Co2O3 has a bandgap of 1.8 eV. Co2MnSi has no bandgap: it is a metal. What is the bandgap of Ti2Co? It has none, as it is a metal. Co3Si is a metal (E_g = 0 eV). Ti3Co has no bandgap: it is a metal. The bandgap of CoSb3 is about 0.23 eV. Y2Co17 has no bandgap: it is a metal. The bandgap of CoNi2S4 is 0 eV, as it is metallic. Co(IO3)2 is a wide-gap material whose bandgap is around 3.7 eV. UCoGa is a metallic conductor, and has no bandgap.